The forbidden gap is 0.3 eV for PbTe0.65Se0.35 and 3.3 eV for CdLa₂O₂Se₂.